Take the bandgap of CdGa2S2Se2 to be about 2.67 eV. How wide is the bandgap in Cd2BiVO6? It's around 2.78 eV. Cadmium tetraphosphide is a semiconductor. Its bandgap is 1.0 eV. Take the bandgap of Cd0.56Mg0.44Se to be 2.7 eV. It takes around 2.49 eV to lift an electron across the bandgap of Cs2CdGe3Se8. CdTl2SnSe4 is a semiconductor whose bandgap is 1.39 eV.